NbRu3 is metallic, so its bandgap is 0 eV.

Ruthenium diantimonide has a bandgap of about 0.3 eV.

LaRuSi3 is a metal, with no bandgap.

LuRhO3 is a semiconductor whose bandgap is about 2.2 eV.